How wide is the gap in Cu2GeS2.4Se0.6? It's 1.57 eV. The gap of Cu2CdSnSe4 (0.94 eV) is narrower than that of Na2In2GeSe6 (2.47 eV). Take the gap of ZnSc2S4 to be 2.1 eV. It takes about 3.49 eV to lift an electron across the gap of ScVO4. Re24Sc5 is metallic, so its gap is 0 eV.